ErNi2B2C has a band gap of 0 eV. It is a metal. Potassium graphitide has no band gap: it is a metal. Thorium dicarbide has no band gap: it is a metal. For plutonium monocarbide (PuC), the band gap is zero. MoC0.5 is metallic, so its band gap is 0 eV. What is the band gap of MnC2(SN)2? It is around 4.2 eV.